Cu3AsS4 is a semiconductor. Its gap is 1.24 eV.

PdPAs's gap is 0.45 eV.

Eu(ZnAs)2 (E_g = 1.12 eV) is a semiconductor.

PrFe4As12 is a metal (E_g = 0 eV).